Energy gap
- Ba5(BO3)3F: 5.3 eV
- LaFe4As12: 0 eV
- FeSe2: 0.9 eV
- FeAsS: 0.78 eV
- FeGeU: 0 eV
- Tm2Fe3Si5: 0 eV